Laboratory data

## Mn5Si0.3P0.7B2 (I4/mcm, 5 K)
Experimental results
saturation moment per atom: 0.7137 μB

## Pr0.5Nd0.5Al2 (Fd-3m)
Experimental results
saturation moment per atom: 0.7967 μB

## NdGa1.05Si0.95 (I41/amd, along c, 1.8 K)
Experimental results
saturation moment per atom: 0.8333 μB

## Tb2Co12As7 (P63/m, powder, 1.8 K)
Experimental results
saturation moment per atom: 0.881 μB

## NiCo2O4 (Fd-3m)
Experimental results
saturation moment per atom: 0.3143 μB

## GaFe0.5Cr0.5Co2 (Fm-3m, 4.2 K)
Experimental results
saturation moment per atom: 0.995 μB

## YNi0.25Co3.75Si (P6/mmm, 5 K)
Experimental results
saturation moment per atom: 0.3867 μB

## FePd3 (Pm-3m)
Experimental results
saturation moment per atom: 1.09 μB

## Ce0.95Bi0.05Co1.85As2 (I4/mmm, 1.8 K)
Experimental results
saturation moment per atom: 0.2742 μB

## Zn0.06Fe2.94O4 (Fd-3m, nanostructure, 5 K)
Experimental results
saturation moment per atom: 0.6293 μB

## CdCr2Se4 (Fd-3m, 4.5 K)
Experimental results
saturation moment per atom: 0.8443 μB

## CeAg2Ge2 (I4/mmm, along a, 2 K)
Experimental results
saturation moment per atom: 0.32 μB